Table 1. Forbidden gap of some solids
Material	Eg (eV)
Nd₂Hf₂O₇	5.0
SrNdCuS₃	1.94
Nd₄InSbS₉	2.12
Nd	0
NdTe₂	0.48
Nd₂Se₃	1.6
Nd₂S₃	2.65
NdZnAsO	1.9
Ne	21.58
La₂NiO₄	4.0